| Compound | Band gap (eV) |
|---|---|
| Sb4Br2O5 | 3.4 |
| SrO | 5.8 |
| ZrSiO4 | 6.5 |
| FeVO4 | 2.1 |